Consider ScVO4, which has a band gap of 3.49 eV. What is the band gap of V3Re? It has none, as it is a metal. V8C7 has a band gap of 0 eV. It is a metal. The band gap in Sr2V2O7 amounts to around 2.97 eV.